The bandgap of OsB2 is 0 eV, as it is metallic. The bandgap of V3B2 is 0 eV, as it is metallic. Consider B12As2, which has a bandgap of approximately 3.47 eV. B4Rh4Sm is a metal, with no bandgap.